{"formula": "VS4 (C2/c)", "source": "measured", "unit cell": "20.99 Å³ per atom"}
{"formula": "NaK(AsSe2)2 (Cc, 293 K)", "source": "measured", "unit cell": "a = 7.735 Å, b = 10.01 Å, c = 12.281 Å"}
{"formula": "GdTlS2 (R-3m, polycrystal)", "source": "measured", "unit cell": "a = 4.052 Å, c = 22.404 Å"}
{"formula": "C5H2NS (P21/c, 293 K)", "source": "measured", "unit cell": "12.86 Å³ per atom"}
{"formula": "Rb3Sb2Au3 (R-3m)", "source": "measured", "unit cell": "a = 6.443 Å, c = 21.69 Å"}
{"formula": "CeSi1.8Ge0.2 (I41/amd)", "source": "measured", "unit cell": "a = 4.194 Å, c = 13.86 Å"}
{"formula": "Mn2Au5 (C2/m)", "source": "measured", "unit cell": "16.67 Å³ per atom"}
{"formula": "Ti4V (Im-3m)", "source": "measured", "unit cell": "a = 3.235 Å"}
{"formula": "CoV2O4 (Fd-3m, powder)", "source": "measured", "unit cell": "a = 8.384 Å"}
{"formula": "Li2U4W4O25 (C2/c)", "source": "measured", "unit cell": "13.92 Å³ per atom"}
{"formula": "Yb2Ti2O7 (Fd-3m, powder, cubic pyrochlore, 300 K)", "source": "measured", "unit cell": "a = 10.03 Å"}
{"formula": "TbCo3B2 (P6/mmm)", "source": "measured", "unit cell": "a = 5.051 Å, c = 3.007 Å"}